cadmium orthogermanate
Band gap: 3.15 eV

holmia
Band gap: 5.3 eV

neodymium indium oxide
Band gap: 4.13 eV

trivanadium pentoxide
Band gap: 0.62 eV

La3InO
Band gap: 0 eV

LaSO
Band gap: 2.56 eV

ScV0.4P0.6O4
Band gap: 3.61 eV

thulium orthovanadate
Band gap: 3.7 eV

NdCuTeO
Band gap: 2.26 eV

sodium metastannate (Na2SnO3)
Band gap: 4.2 eV